LaRh2As2 is a metal, with no energy gap. In0.82Ga0.18As has a 0.54 eV energy gap. GaP0.2As0.8 (Eg = 1.65 eV) is a semiconductor. In3As1.989P1.011 possesses an energy gap of 0.7 eV. GaAs0.5Sb0.5 is characterized by an energy gap of 0.81 eV. The conduction band of GeAs lies about 0.8 eV above its valence band.